The valence and conduction bands of LiGaGe₂Se₆ are separated by 2.64 eV. Ge₂SeS is a semiconductor with a bandgap of about 1.28 eV.